The band gap is 1.55 eV for Cu2PbGeS4 and 1.7 eV for Ca2CuO3.